The valence and conduction bands of Bi₂O₂(OH)(NO₃) are separated by approximately 3.24 eV.

BaZr0.8Sn0.2O3 has a bandgap of 4.5 eV.

The valence and conduction bands of Ba₂Ca(BO₂)₆ are separated by approximately 6.97 eV.

The bandgap of sodium β-alumina is approximately 6.0 eV.

Sr(SbO₃)₂ (E_g = 5.0 eV) is a wide-gap material.

It takes about 2.96 eV to lift an electron across the bandgap of Zn₃V₂TeO₁₀.